Cs3Bi
Band gap: 0.5 eV

Cs3Sb2I9
Band gap: 2.04 eV

CsBiC4
Band gap: 0 eV

CsHgNCl2O3
Band gap: 3.1 eV

CsSnBrCl2
Band gap: 2.42 eV

CsZnYSe3
Band gap: 2.41 eV